Al0.2Ga0.8Sb
Band gap: 0.94 eV

Al₄SiO₈
Band gap: 7.7 eV

Al₂Cu
Band gap: 0 eV

AlTh₂
Band gap: 0 eV

Al0.2Ga1.8O3
Band gap: 4.79 eV

Al₂Sc
Band gap: 0 eV